[measured] Hf (P63/mmc, by high-pressure x-ray diffraction): pressure derivative of the bulk modulus = 3.29